Table 6. Forbidden gap of some solids
Material	Eg (eV)
magnesium selenide	4.05
lead hexaselenohypodiphosphate (Pb2P2Se6)	1.88
Li2In2GeSe6	2.3
NaZrCuSe3	1.0
LaS0.513Se0.487F	2.35
copper zinc silicon selenide (Cu2ZnSiSe4)	2.2